What is the bandgap of La₂Au₃Sn₆? It has none, as it is a metal. In₂Au is a metal, with no bandgap. Another example is indium arsenide (InAs), with a bandgap of 0.36 eV. IrAsSb is a narrow-gap material. Its bandgap is 0.4 eV. Boron monoarsenide possesses a bandgap of around 1.82 eV. What is the bandgap of CaAs₃? It is 0.17 eV. Silver(I) arsenate's bandgap is 1.55 eV. Germanium arsenide is a semiconductor. Its bandgap is approximately 0.8 eV. CaNi₂As₂ is a metal, with no bandgap. SrRu₂As₂ is a metal, with no bandgap.